Table 1. Band gap of some solids
Material	$E_g$ (eV)
uranium dialuminide	0
UIr	0